| Compound | Bandgap (eV) |
|---|---|
| CdAg | 0 |
| Cs₂AgSbBr₆ | 1.64 |
| Ag0.5Ga0.5Ge0.5Se2 | 1.86 |
| AgIn₂ | 0 |
| AgTe₃ | 0 |
| AgBi(PS₃)₂ | 1.7 |
| Ag₂SnSe₃ | 0.81 |
| Ag₂SO₃ | 3.31 |
| Ag₆Ge₁₀P₁₂ | 0.76 |
| AgTlTe₂ | 0.6 |